The band gap is 2.88 eV in SrTb2S4, against 1.67 eV in KSbS2.

AgBi3S5's band gap is 0.6 eV.

The valence and conduction bands of Tl3SbS3 are separated by around 1.8 eV.

The band gap of Mo6S3Br6 (1.64 eV) is narrower than that of Ba2SnS3F2 (3.21 eV).

The valence and conduction bands of RbBiGeS4 are separated by about 2.23 eV.

Consider Zn3(PS4)2, which has a band gap of 3.3 eV.

Ba5In4Te4S7 possesses a band gap of around 2.13 eV.

Ag7PbP3S12 (Eg = 2.09 eV) is a semiconductor.